| Compound | E_g (eV) |
|---|---|
| Si6O3H6 | 2.6 |
| Ba1.812H2.618Br | 3.1 |
| Ca5Bi2(NH)2 | 0.94 |
| Mn2As4H32S16N8 | 2.31 |
| H2 | 15.0 |
| C26H16 | 1.4 |